HoNiSb is known to have a bandgap of approximately 0.15 eV.

The conduction band of Cs3(Sb0.43Bi0.57)2Br9 lies 2.11 eV above its valence band.

SbO₂ is a wide-gap material. Its bandgap is around 3.26 eV.

USb is metallic, so its bandgap is 0 eV.

Consider Sm₄GaSbS₉, which has a bandgap of 2.23 eV.

For La₄InSbS₉, E_g = 2.07 eV.

LaFe₄Sb₁₂ is a metal (E_g = 0 eV).

It takes around 1.06 eV to lift an electron across the bandgap of CuSbPbS1.5Se1.5.

Consider Sb₂PbO₆, which has a bandgap of approximately 3.54 eV.

Ca(ZnSb)₂ (E_g = 0.26 eV) is a narrow-gap material.